Ir4Si10Y5
Bandgap: 0 eV

Gd2SiO5
Bandgap: 5.95 eV

La3Ni4Si4
Bandgap: 0 eV

Zr2Si
Bandgap: 0 eV